The band gap is 2.49 eV for Zn0.83Cd0.17Se, 1.99 eV for Zn0.33Cd0.67Se, 3.44 eV for cadmium thiogallate (CdGa2S4), 3.15 eV for Li2CdGeS4, 1.05 eV for CuCd2InSe4, 0.22 eV for Cd0.2945Hg0.7055Te, 5.1 eV for cadmium metasilicate (CdSiO3), 3.2 eV for CdAlInS4, 2.52 eV for cadmium thiogermanate (Cd4GeS6) and 4.1 eV for cesium cadmium tribromide.